CuBiS₂ is a semiconductor whose band gap is around 1.65 eV. For BiNi, the band gap is zero. With a band gap of approximately 2.85 eV, Bi₂O₃ (α) is a semiconductor. Uranium dibismuthide is a metal ($E_g$ = 0 eV). The conduction band of BiOBr0.125I0.875 lies 1.75 eV above its valence band. $E_g$(PbBi₄Te₇) = 0.2 eV. Bi₂K has no band gap: it is a metal. The band gap in bismuth manganese trioxide (BiMnO₃) amounts to around 0.9 eV. It takes around 2.19 eV to lift an electron across the band gap of Cs₂BiAgBr₆. How wide is the band gap in GeBi₄Te₇? It's 0.21 eV.